The band gap in Lu0.5Tm0.5VO4 amounts to 3.66 eV. For TmNiSb, $E_g$ = 0.26 eV. Take the band gap of thulium sesquisulfide to be around 2.43 eV. Thallous bromide (TlBr) is characterized by a band gap of around 2.68 eV. Another example is TlDyP2Se6, with a band gap of approximately 2.03 eV. Tl3NbS4 possesses a band gap of 2.58 eV.